It takes 4.0 eV to lift an electron across the band gap of strontium pyroantimonate.

The valence and conduction bands of Sr₃GeOSe₄ are separated by 3.52 eV.

Strontium tantalum oxynitride is known to have a band gap of approximately 2.1 eV.

Another example is Sr₂GaO₃CuS, with a band gap of 2.43 eV.

Sr₄Ta₂O₉ ($E_g$ = 4.81 eV) is a wide-gap material.

Strontium nickel tungstate (Sr₂NiWO₆) has a wider band gap (3.17 eV) than SrZnSnS₄ (2.83 eV).

The band gap in strontium hafnium oxide (SrHfO₃) amounts to around 6.1 eV.

What is the band gap of SrCo₂Al₉? It has none, as it is a metal.

SrCd₂P₂ is a semiconductor whose band gap is 1.29 eV.